MgTi2(PO5)2
Bandgap: 3.37 eV

Cd2P3Cl
Bandgap: 1.87 eV